Cd0.2945Hg0.7055Te possesses an energy gap of 0.22 eV.

Rubidium hexabromotellurate(IV) has an energy gap of 2.19 eV.

Tl2GeTe5 is characterized by an energy gap of about 0.17 eV.

How wide is the energy gap in Cd(InTe2)2? It's 1.15 eV.

AgIn5Te8 (alloy) is a semiconductor whose energy gap is 0.99 eV.

The energy gap of Bi3Te is 0 eV, as it is metallic.